Li2BaSnSe4
Gap: 2.18 eV

mercury gallium selenide
Gap: 1.95 eV

Tl0.9In0.9Sn0.1Se2
Gap: 1.66 eV

scandium(III) selenide (Sc2Se3)
Gap: 2.13 eV